Table 9. Bandgap of some solids
Material	Eg (eV)
Sr₂ScO₃CuS	3.17
PdSc	0
Sc₆RhTe₂	0
ScP	1.1